HfZr₂ has a gap of 0 eV. It is a metal. ZrNi₂Ga has a gap of 0 eV. It is a metal. For ZrNi₂Al, the gap is zero. Zirconium titanate (ZrTiO₄) has a gap of approximately 3.65 eV.